How wide is the energy gap in Cs2NaInCl6? It's 4.9 eV.

Cu3NaSn2O6 exhibits an energy gap of 2.2 eV.